NiO (R-3m, film): Approximate softening (positive means a lower frequency) of the in-plane TO phonon of NiO at room temperature under 0.48% biaxial tensile strain in the cubic (001) plane, relative to a relaxed film at 396.9 cm-1. The strain is not along [111] | experimental | value 19 cm-1
Cd(GaO2)2 (Fd-3m, powder, 295 K): Photon energy of the photoluminescence excitation maximum of the host's self-activated emission with 40% of the Cd in CdGa2O4 replaced by Zn, up from 30,581 cm-1 without Zn (an excitation peak that follows the gap, not an absorption edge) | experimental | value 35286 cm-1
ZrN (Fm-3m): Frequency of the optical band in the density-of-states-like Raman spectrum of ZrN compressed to 32 GPa, up from 506 cm-1 at 0.2 GPa (no pressure medium) | experimental | value 552 cm-1
Te2Mo (P63/mmc): Separation of the E2g(1) and A1g Raman modes (E2g(1) minus A1g) of bulk 2H-MoTe2 at 51.2 GPa, down from 60 cm-1 at ambient pressure; both modes stiffen under compression, A1g the faster | experimental | value 20 cm-1
NO2 (Im-3, 300 K): Raman wavenumber (absolute position, not a shift) of the NO2 wagging mode (nu8, B1g) of cubic alpha-N2O4 compressed to about 8.8 GPa at 300 K; the peak splits and broadens when the pressure is raised from 8.8 to 12.3 GPa | experimental | value 730 cm-1
Al2O3 (C2/m): Photon energy of the upper line of the fluorescence doublet of dilute Cr3+ in theta-Al2O3 (2E excited level above the 4A2 ground state; an internal d-d transition, not a band gap) | experimental | value 14645 cm-1
Ga2O3 (R-3c, film): Frequency of the lower A2u infrared TO phonon of corundum Ga2O3 with 76% of Ga replaced by Al; up from 271.5 cm-1 with no Al | experimental | value 378.1 cm-1
CdSe (F-43m): Frequency of the dominant Zn-Se TO phonon (middle of three TO modes) in zincblende Cd1-xZnxSe at x = 0.925 | experimental | value 204 cm-1
BaTiO3 (Amm2, film, 295 K): Room-temperature frequency of the A1(2TO) mode in a (001) BaTiO3/SrTiO3 superlattice with equally thick layers and a period of 136 Å (about 17 Ba then 17 Sr planes); it falls as the period shortens | experimental | value 278 cm-1
Al2O3 (R-3c, film): Frequency of the highest infrared-active Eu transverse optical phonon with 63% of Al replaced by Ga (down from 633.6 cm-1 in pure sapphire) | experimental | value 590 cm-1
Al2O3 (R-3c, film): Frequency of the highest infrared-active Eu transverse optical phonon with 82% of Al replaced by Ga (down from 633.6 cm-1 in pure sapphire) | experimental | value 581 cm-1
TiN (Fm-3m, film): Position of the disorder-induced acoustic Raman band of rock-salt TiN with 10% of the Ti replaced by Hf; the band lies lower, at 272 cm-1, with 30% Hf | experimental | value 295 cm-1
HfN (Fm-3m): Position of the optical (nitrogen) Raman band, a phonon density-of-states peak, under 32 GPa of pressure; up from 521 cm-1 at 0 GPa | experimental | value 576 cm-1
GeBi4Te7 (P-3m1): Frequency of the middle of three observed Raman modes under a pressure of 1.2 GPa; it moves to higher wavenumber as pressure rises | experimental | value 103 cm-1
HfN (Fm-3m): Lower acoustic-band Raman peak (transverse Hf vibrations near the zone boundary) under 10 GPa of compression without a pressure medium; up from 125 cm-1 at zero pressure | experimental | value 136 cm-1
Ga2O3 (R-3c, film): Frequency of the upper A2u infrared TO phonon of corundum Ga2O3 with 76% of Ga replaced by Al; up from 545.0 cm-1 with no Al | experimental | value 573.7 cm-1